Ba2YGaTe5
Band-gap energy: 1.08 eV

GaLa3
Band-gap energy: 0 eV